Experiments find that GaCuO2 (Pna21, film, optical absorption edge) has a band gap of 1.46 eV. Experiment gives Si0.046Ge0.945Sn0.009 (Fd-3m, diamond-type random alloy, photoluminescence, 293 K) a band gap of 0.7 eV. Experiment gives Al0.64In0.13Ga0.23N (P63mc, room-temperature ellipsometry, in the basal plane) a band gap of 4.27 eV. Experiments find that Na3Bi (P63/mmc, film, 2 layers, scanning tunnelling spectroscopy, 5 K) has a band gap of 0.3 eV. Experiments find that Sn0.5Pb0.5S (Pnma, orthorhombic layered (SnS type), optical transmittance and reflectance) has a band gap of 1.15 eV. Experiments find that Na2CaV4O12 (P4/nbm, powder) has a band gap of 2.92 eV. Experiment gives KInSe2 (C2/c, film, UV/visible spectroscopy) a band gap of 2.71 eV. Experiments find that CsGeI3 (R3m, band-edge photoluminescence peak, 20 K) has a band gap of 1.51 eV. Experiment gives BiCrO3 (C2/c, powder, monoclinic distorted perovskite, soft X-ray emission and absorption) a band gap of 1.4 eV. Experiments find that CdHg4Te5 (F-43m, standard empirical value, 295 K) has a band gap of 0.15 eV. Experiments find that Ti0.97Bi0.03O2 (I41/amd, diffuse reflectance edge) has a band gap of 2.99 eV. Experiments find that Pb0.94Cd0.06Te (Fm-3m, film, spectroscopic ellipsometry) has a band gap of 0.47 eV. Experiments find that SnSe (Pnma, orthorhombic layered, optical absorption, 80 K) has a band gap of 0.98 eV. Experiments find that Bi2Te3 (R-3m, film, 2 layers, Scanning tunnelling spectroscopy) has a band gap of 0.1 eV. Experiment gives Zn0.963Ga0.037O (P63mc, doped, wurtzite, UV-vis diffuse reflectance) a band gap of 3.16 eV. Experiment gives Sr2NiTeO6 (C2/m, powder, diffuse reflectance) a band gap of 3.97 eV. Experiment gives Fe2O3 (R-3c, film, alpha (hematite, corundum type), UV-vis diffuse reflectance spectroscopy) a band gap of 2.11 eV. Experiments find that Cu2GeS3 (P63mc) has a band gap of 1.76 eV. Experiment gives GaPO4 (P3121, nanostructure, 1.1 nm, low-loss EELS onset) a band gap of 6.9 eV. Experiments find that Al0.83In0.17N (P63mc) has a band gap of 3.9 eV. Experiments find that Ag2MoO4 (Fd-3m, nanostructure, optical measurement) has a band gap of 3.37 eV. Experiments find that Ba(BiO3)2 (P-31m, powder, diffuse reflectance, 295 K) has a band gap of 2.6 eV. Experiments find that AgIn5Se8 (P-42m, polycrystal, UV-vis absorption edge) has a band gap of 1.1 eV. Experiment gives BiOBr0.125I0.875 (P4/nmm, diffuse-reflectance absorption edge) a band gap of 1.75 eV.